Table 9. Band gap of some solids
Material	Eg (eV)
Nd₂O₃	4.6
CaO	7.0
CrO₃	2.0
Zn0.95Mg0.05O	3.26
Lu0.5Ho0.5VO4	3.68
MoH₂Te₂O₈	3.39